[experimental] CaSO4 (Cmcm, powder, at 589 nm, middle principal value): refractive index = 1.575
[experimental] LaScO3 (Pnma, film, at 400 nm): refractive index = 2.11
[experimental] Ba0.872Ca0.983Sr0.147C2O6 (P321, at 589 nm, in the basal plane): refractive index = 1.672
[experimental] CeBr3 (P63/m, at 633 nm): refractive index = 2.12
[experimental] MgSiO3 (P21/c, at 589 nm, least principal value): refractive index = 1.651
[experimental] CaMoO4 (I41/a, at 2000 nm, in the basal plane): refractive index = 1.9393
[experimental] CuGa0.95In0.05S2 (I-42d, at 590 nm, along c): refractive index = 2.753
[experimental] Y3Al5O12 (Ia-3d, at 410 nm): refractive index = 1.859
[experimental] Fe0.975Mn0.018Mg0.005Ca0.002CO3 (R-3c, at 671 nm, in the basal plane): refractive index = 1.8643
[experimental] Si (Fd-3m, at 1970.4 nm, 299 K): refractive index = 3.4537
[experimental] Cs2Mg2Cr3O12 (P213, powder, at 589 nm): refractive index = 1.89
[experimental] CaMgSi2O6 (C2/c, powder, at 589 nm, middle principal value): refractive index = 1.68